Table 2. Band gap of some solids
Material	$E_g$ (eV)
Rb₃Sb	1.0
KSbP₂S₆	2.9